| composition | unit cell, measured |
|---|---|
| UAl3Ni2 (P6/mmm) | a = 5.565 Å, c = 4.521 Å, 20.21 Å³ per atom |
| ScPdGe (P-62m, hexagonal ZrNiAl type, 300 K) | a = 6.718 Å, c = 3.928 Å |
| Ti0.82Nb0.272Al0.908 (P4/mmm) | c = 4.06 Å |
| BaV2Co2O8 (I41/acd, 298 K) | a = 12.452 Å, c = 8.418 Å, 12.55 Å³ per atom |